| Compound | Energy gap (eV) |
|---|---|
| HgCr2Se4 | 0.84 |
| Pb0.975Na0.025Se0.5S0.25Te0.25 | 0.28 |
| Cs5P5Se12 | 2.17 |
| Cs2HgSe2(H2O)2 | 2.4 |